Some typical values of the forbidden gap are 5.95 eV for Cs2NaLa0.995Ce0.005Br6, 2.15 eV for CsCuTeS3, 3.28 eV for cesium nonachlorodibismuthate (Cs3Bi2Cl9), 2.5 eV for CsTl0.84Cl3, 2.8 eV for cesium tin chloride (CsSnCl3), 4.8 eV for cesium magnesium triiodide, 2.12 eV for CsZnHoTe3, 2.55 eV for CsAgPSe3, 3.0 eV for caesium antimony chloride (Cs3Sb2Cl9) and 5.76 eV for CsGeB3O7.